Experimental results

formula & method & value [kJ/mol] \\
\hline
TiO2 (I41/amd, powder): Enthalpy of anatase minus that of rutile, per mole of TiO2, by scanning calorimetry; positive means the change from anatase to rutile releases heat; uncertainty 1.26 kJ/mol & experiment & 2.93 \\